Laboratory data

Task: give the experimental result for TlV3O8 (P21/m).
Answer: unit cell 13.55 Å³ per atom

Q: What unit cell has been measured for Sr2VO3.92 (I4/mmm, 300 K)?
A: c = 12.555 Å.

Q: What unit cell has been measured for CeIrSn (P-62m)?
A: a = 7.438 Å, c = 4.076 Å.

Task: give the experimental result for Gd4NdSi4 (Pnma, orthorhombic, 300 K).
Answer: unit cell a = 7.515 Å, b = 14.804 Å, c = 7.786 Å

Q: What unit cell has been measured for H11AuC6S3Cl2 (P212121, 173 K)?
A: a = 8.44 Å, b = 9.092 Å, c = 14.985 Å, 12.50 Å³ per atom.

Task: give the experimental result for KOs2O6 (Fd-3m).
Answer: unit cell a = 10.086 Å, 14.25 Å³ per atom

Q: What unit cell has been measured for PrFe4P12 (Im-3)?
A: a = 7.815 Å.

Q: What unit cell has been measured for Mo0.847Zr0.035B2 (P6/mmm)?
A: a = 3.047 Å, c = 3.16 Å.

Task: give the experimental result for Sr2Ti2Bi2OF2 (I4/mmm).
Answer: unit cell c = 21.37 Å

Q: What unit cell has been measured for H5C6N2Cl (P-1, 123 K)?
A: 12.61 Å³ per atom.

Q: What unit cell has been measured for AgH5C4N2 (P21/c, 293 K)?
A: 8.77 Å³ per atom.

Q: What unit cell has been measured for Na2ZnAlF7 (Imma)?
A: c = 7.337 Å.